What is the band gap of Ba₂YInSe₅? It is 2.31 eV.

BaFe₄Sb₁₂ is a metallic conductor, and has no band gap.

BaZr0.5Sn0.5O3 is a wide-gap material with a band gap of 4.2 eV.

The accepted value for the band gap of Ba₂ZnS₃ is 3.18 eV.